| Material | Band-gap energy (eV) |
|---|---|
| Cu2ZnSn0.5Ge0.5S4 | 1.94 |
| Li₂ZnSnS₄ | 2.87 |